With an energy gap of about 2.22 eV, Rb3AuP2Se8 is a semiconductor.

The energy gap in NaAu(IO3)4 amounts to 2.6 eV.

In2Au is a metal, with no energy gap.

For ScAlAu2, the energy gap is zero.

AuSn is a metal, with no energy gap.

AuSn2 is a metal ($E_g$ = 0 eV).

USnAu is a metal ($E_g$ = 0 eV).

AuZn is a metal, with no energy gap.

UAu2Al is a metal, with no energy gap.

CuAuSe4 is known to have an energy gap of about 0.52 eV.